Some typical values of the bandgap are 4.07 eV for Ba3LaNb3O12, 3.75 eV for Ba2La2Zn(WO6)2, 3.2 eV for Li5GaSe4 and 4.0 eV for Li4WO5.